## P2S2O3 (I-4c2)
Experimental results
unit cell: a = 9.099 Å, c = 13.66 Å, 20.20 Å³ per atom

## K2HBrO (P21/m)
Experimental results
unit cell: a = 6.724 Å, b = 4.272 Å, c = 8.442 Å

## CeNiSb3 (Pbcm)
Experimental results
unit cell: a = 12.634 Å, b = 6.204 Å, c = 18.37 Å, 24.00 Å³ per atom

## LiCoPO4 (Pnma, powder, orthorhombic olivine, Pnma setting)
Experimental results
unit cell: a = 10.212 Å, b = 5.927 Å, c = 4.705 Å

## LiMgN (Fm-3m)
Experimental results
unit cell: a = 4.955 Å

## Al0.05Ti0.3167V0.3167Nb0.3167 (Im-3m, bcc solid solution)
Experimental results
unit cell: a = 3.203 Å

## H2C2N (Pna21, 230 K)
Experimental results
unit cell: a = 11.66 Å, b = 9.48 Å, c = 3.777 Å, 10.44 Å³ per atom

## C3O4N5Cl4 (P21/c, 296 K)
Experimental results
unit cell: 16.20 Å³ per atom

## CoP (Pnma)
Experimental results
unit cell: a = 5.076 Å, b = 3.281 Å, c = 5.599 Å, 11.66 Å³ per atom

## La0.99Sr0.01GaO3 (Pnma)
Experimental results
unit cell: a = 5.491 Å

## Os2O3F7 (P21/c, 133 K)
Experimental results
unit cell: 13.55 Å³ per atom

## BaLi2(CdGe)2 (R-3m, 200 K)
Experimental results
unit cell: a = 4.593 Å, c = 26.119 Å

## BaSn3 (P63/mmc, hexagonal)
Experimental results
unit cell: a = 7.254 Å

## Ag3CuS2 (I41/amd, powder, tetragonal jalpaite, 300 K)
Experimental results
unit cell: a = 8.648 Å, c = 11.788 Å

## Al2CuO4 (Fd-3m)
Experimental results
unit cell: a = 8.055 Å, 9.33 Å³ per atom

## La3CuS3O2 (Pnma)
Experimental results
unit cell: a = 14.032 Å, b = 3.934 Å, c = 12.521 Å, 19.20 Å³ per atom

## Nd2TeO2 (I4/mmm, powder)
Experimental results
unit cell: a = 4.029 Å, c = 12.793 Å

## Ba2GdSbO6 (Fm-3m, powder, 295 K)
Experimental results
unit cell: a = 8.475 Å

## NaAg2 (Fd-3m)
Experimental results
unit cell: a = 7.923 Å

## Ba2GeSb4S10 (P42/mbc, 293 K)
Experimental results
unit cell: a = 11.312 Å, c = 13.638 Å, 25.66 Å³ per atom

## ErH5C4SN2O7 (P21/c, 293 K)
Experimental results
unit cell: 10.30 Å³ per atom

## Ca2Al4Si4O17 (C2/c)
Experimental results
unit cell: 14.78 Å³ per atom

## ScCu (Pm-3m)
Experimental results
unit cell: a = 3.249 Å

## DyCrO3 (Pnma)
Experimental results
unit cell: a = 5.52 Å, b = 7.552 Å, c = 5.263 Å, 10.97 Å³ per atom